Measured properties

- Hf0.818Y0.182O1.909 (Fm-3m): elastic constant C12 (measured) 108 GPa
- Hf (P63/mmc, 300 K): elastic constant C12 (measured) 77.2 GPa
- Be2SiO4 (R-3): elastic constant C12 (measured) 148 GPa
- Ne (Fm-3m, 24.3 K): elastic constant C12 (measured) 0.731 GPa